Laboratory data

Measurements on Ba2FeWO6 (Fm-3m) yield a unit cell of a = 8.135 Å, 13.46 Å³ per atom.
Measurements on CeH6C6SNO8 (P-1, 293 K) yield a unit cell of 10.69 Å³ per atom.
Measurements on TiH2 (I4/mmm) yield a unit cell of a = 3.163 Å, c = 4.391 Å.
Measurements on Cu0.5Zn0.5SeO3 (Pnma, 295 K) yield a unit cell of a = 5.91 Å, b = 7.537 Å, c = 5.162 Å.
By experiment, one obtains for Gd2CuSe4O12 (P21/c) a unit cell of 14.70 Å³ per atom.
Measurements on NdMg3 (Fm-3m) yield a unit cell of a = 7.391 Å, 25.23 Å³ per atom.
By experiment, one obtains for Nb0.99Ni0.01B2 (P6/mmm) a unit cell of a = 3.104 Å, c = 3.248 Å.
By experiment, one obtains for Rb2FeF5 (Pnma) a unit cell of a = 7.565 Å, b = 5.81 Å, c = 12.002 Å, 16.48 Å³ per atom.